V3Ge is a metal, with no band gap.

Consider trilithium vanadate, which has a band gap of 3.87 eV.

It takes about 3.46 eV to lift an electron across the band gap of ScV0.5P0.5O4.

Take the band gap of ScV0.6P0.4O4 to be approximately 3.2 eV.

How wide is the band gap in barium pyrovanadate? It's about 3.09 eV.

For vanadium(V) oxide (V2O5), the band gap is approximately 2.24 eV.

Zirconium pyrovanadate (ZrV2O7) has a wider band gap (2.05 eV) than manganese(II) pyrovanadate (Mn2V2O7) (1.75 eV).

For GeV4S8 (F-43m), E_g = 0.3 eV.

The accepted value for the band gap of chromium(III) vanadate is around 2.6 eV.